The band gap of Ce3PdIn11 is 0 eV, as it is metallic.

Pd3B has a band gap of 0 eV. It is a metal.

Y3Pd has a band gap of 0 eV. It is a metal.

Bi2Pd is a metal (Eg = 0 eV).

FePd3 is a metal, with no band gap.

Pd1.5Te2 is a metal, with no band gap.